With a bandgap of 7.4 eV, RbBr is an insulator. Consider SrIBr, which has a bandgap of 5.7 eV. The valence and conduction bands of Nb₃Br₈ are separated by 0.37 eV. For TlPb2Br0.5I4.5, the bandgap is approximately 2.39 eV. The conduction band of Ag₆PS₅Br lies about 1.95 eV above its valence band. Take the bandgap of Hg₂TeBr₃ to be 2.03 eV.